Table 1. Gap of some solids
Material	$E_g$ (eV)
Sr₂GeSe₄	2.0
AgCd₂GaSe₄	1.7
NaH₃(SeO₃)₂	4.95
Cs₂FeP₂Se₆	2.02